Table 1. Forbidden gap of some solids
Material	Eg (eV)
La2Sb	0
MgTi(NiSb)2	0.22
Mg(SbO3)2	4.05
Cs(SbS2)2	2.05
Bi(SbTe2)3	0.17
PrRu4Sb12	0